Table 8. Gap of some solids
Material	Eg (eV)
Pb9Sb8S21	1.5
LiBa2InS4	3.05
SnS0.1Se0.9	0.86
CsGaSnS4	3.02
CuInS1.2Se0.8	1.16
NaSnAsS4	2.17